Laboratory data

CaCuAs (P63/mmc, powder) by measurement -> unit cell c = 7.872 Å
CeC2 (I4/mmm, powder, 5 K) by measurement -> unit cell c = 6.477 Å
Mg2VO4 (Fd-3m) by measurement -> unit cell a = 8.386 Å
Ca2CoSi2O7 (P-421m, 297 K) by measurement -> unit cell a = 7.844 Å, c = 5.027 Å, 12.89 Å³ per atom
MnAg3I6O18 (P-1, 293 K) by measurement -> unit cell 14.88 Å³ per atom
Cs2V3O8 (P4bm, 294 K) by measurement -> unit cell a = 8.945 Å, c = 6.003 Å, 18.47 Å³ per atom
PbSO4 (Pnma, powder) by measurement -> unit cell b = 5.398 Å
CuC2ON8H2 (C2/c, 153 K) by measurement -> unit cell 10.31 Å³ per atom
PrNi2 (Fd-3m) by measurement -> unit cell a = 7.206 Å, 15.59 Å³ per atom
CuPH5C2O4 (P21/c, 296 K) by measurement -> unit cell 10.53 Å³ per atom
V2HgP4O14 (P-1) by measurement -> unit cell 12.29 Å³ per atom
La2Zr1.8Ce0.2O7 (Fd-3m, 98.8% dense) by measurement -> unit cell a = 10.829 Å